La3Sb4Au3's band gap is approximately 0.15 eV.

LaFe4P12 is a metallic conductor, and has no band gap.

The band gap of La2Te3 is 1.4 eV.

LaOBiS2 is a semiconductor whose band gap is 1.0 eV.